CuGa0.95In0.05Se2
Forbidden gap: 1.65 eV

RbHfCuSe₃
Forbidden gap: 1.2 eV